For Y4Ti(SeO)4, E_g = 0.32 eV.

Consider Cs2TiAg2S4, which has a band gap of 2.44 eV.

Potassium tetratitanate (K2Ti4O9) has a 3.54 eV band gap.

The band gap in CeTi2O6 amounts to 2.7 eV.